Reported measurements

compound, source, static permittivity
SrLa2Al2O7 (I4/mmm), lab-measured, 18.8
"LaF3 (P-3c1, in the basal plane)", lab-measured, 14.4
"ZnS (F-43m, 300 K)", lab-measured, 8.37
"Sr2TiO4 (I4/mmm, polycrystal)", lab-measured, 42
"SmScO3 (Pnma, orthorhombic perovskite, along c, 300 K)", lab-measured, 23.1
RbMnF3 (Pm-3m), lab-measured, 7.1
"Ca4GdB3O10 (Cm, along c)", lab-measured, 10.4
"PbZr0.2Ti0.8O3 (P4mm, film, 100 nm, 293 K)", lab-measured, 75